Table 8. Band gap of some solids
Material	E_g (eV)
CeCoIn5	0
La2CrO6	2.39
CrAs	0
Cr3Os	0
Ba2Cr4GeSe10	0.64
MnCr2O4	2.5